Going from Hg₃Te₂UCl₆ to Cs₂Te, the band gap rises from 2.6 eV to 3.3 eV. It takes around 1.34 eV to lift an electron across the band gap of LiCu₃TiTe₄. Mo₆Te₈ is a metal (E_g = 0 eV).